Reported measurements

formula	unit cell (measured)
LiNbZnO4 (P4322)	a = 6.08 Å, c = 8.399 Å, 11.09 Å³ per atom
C9H5N (P-1, 173 K)	11.57 Å³ per atom